Values from experiment

Y3Al5O12 (Ia-3d): Peak wavelength of the highest in energy of three visible d-d absorption bands of Zr3+ on the dodecahedral Y site of YAG (dilute Zr, under 1% of Y) | measured | value 394 nm
W2C (P-31m): Measured lattice constant c of W2C reported as the P-3m1 (anti-CdI2 type) form, a carbon ordering that neutron diffraction has not confirmed; the P-31m form's c is 0.472 nm in the same table | measured | value 0.4717 nm
GaAs (F-43m, 298 K): Lattice parameter of GaAs with about 2e18 cm-3 Si, slightly up from 0.565370 nm at 8e16 cm-3 (same as undoped); it falls again above 8e18 cm-3. The crystals are n-type and compensated, with Si on both sites but more on Ga than on As | measured | value 0.56538 nm
ZrCu (Pm-3m): Lattice constant c of the monoclinic P21/m (B19') martensite (4-atom cell, unique axis b) formed by quenching CsCl-type CuZr | measured | value 0.5253 nm
GdNbO4 (C2/c, 295 K): Wavelength of the red emission line (5D0 to 7F2) that appears when Eu3+ replaces 5% of the Gd in GdNbO4, at room temperature; a transition between the dopant's own 4f levels, not the host's band gap | measured | value 612 nm
MgTiO3 (R-3, nanostructure, 83 K): Peak wavelength of the broad 4T2 to 4A2 emission band of the Cr3+ dopant (an internal d-d transition, not the band gap) in MgTiO3 with 0.1% of Mg replaced by Cr, at 83 K | measured | value 835 nm